| Compound | Bandgap (eV) |
|---|---|
| MgYb2S4 | 2.5 |
| YbNi4P2 | 0 |
| YbCdSn | 0 |
| ytterbium telluride | 1.8 |
| YbFe4Sb12 | 0 |
| ytterbium orthovanadate (YbVO4) | 3.79 |